Another example is cadmium tellurite (CdTeO₃), with a band gap of 3.9 eV.

The conduction band of BaZr0.5Sn0.5O3 lies 4.2 eV above its valence band.

For Sr₂CdTeO₆, $E_g$ = 3.8 eV.

SrLa₂Ti₃O₁₀ possesses a band gap of around 3.14 eV.

CuAl0.5Ga0.5O2 is a semiconductor with a band gap of 2.84 eV.

The conduction band of dysprosium orthovanadate (DyVO₄) lies 3.72 eV above its valence band.